LaRhGe3 is a metallic conductor, and has no bandgap.

For AlLa, the bandgap is zero.